How wide is the bandgap in MgSiO3? It's 8.8 eV.

For Tl2SiS3, the bandgap is 2.6 eV.

CeNi2Si2 is a metal (E_g = 0 eV).

LaIrSi3 is a metal (E_g = 0 eV).

It takes about 5.25 eV to lift an electron across the bandgap of Ba3Si6O12N2.

For HfIrSi, the bandgap is zero.

NpNiSi2 has a bandgap of 0 eV. It is a metal.

PdSi is a metal (E_g = 0 eV).

What is the bandgap of YFe2SiC? It has none, as it is a metal.

EuIr2Si2 has a bandgap of 0 eV. It is a metal.